EuFBiS2
Band-gap energy: 0 eV

niobium dioxide fluoride
Band-gap energy: 3.2 eV

cesium fluoride (CsF)
Band-gap energy: 9.9 eV

EuAgSeF
Band-gap energy: 2.11 eV

NdSF
Band-gap energy: 2.6 eV

barium copper sulfide fluoride (BaCuSF)
Band-gap energy: 3.2 eV